The band gap in CuTeBr amounts to approximately 1.4 eV. Consider Zn0.88Mn0.12Te, which has a band gap of approximately 2.32 eV. What is the band gap of Nb3Te? It has none, as it is a metal. $E_g$(silver bismuth ditelluride) = 0.3 eV. Cadmium(II) telluride (CdTe) has a band gap of 1.48 eV. It takes around 0.7 eV to lift an electron across the band gap of germanium telluride (GeTe).